Values from experiment

| composition | unit cell, measured |
|---|---|
| K5Nb3O3F14 (Pmn21, 223 K) | a = 20.11 Å, b = 7.804 Å, c = 11.494 Å, 18.04 Å³ per atom |
| Lu(IO3)3 (P21/c) | a = 8.641 Å, b = 5.996 Å |
| Ba3V1.06Cr0.94O8 (R-3m, 200 K) | a = 5.748 Å, c = 21.321 Å |
| Ca10(PO4)6(OH)2 (P63/m, powder, hexagonal apatite) | a = 9.423 Å, c = 6.885 Å |
| LuRhPb (P-62m) | c = 3.634 Å |
| Ag6GeSO8 (I41/amd) | a = 7.149 Å, c = 18.063 Å, 14.42 Å³ per atom |
| BS (R3m, powder, rhombohedral, gamma-GaS type, hexagonal setting) | a = 3.052 Å, c = 20.412 Å |
| H15C6N5O2 (P21/c, 123 K) | 8.31 Å³ per atom |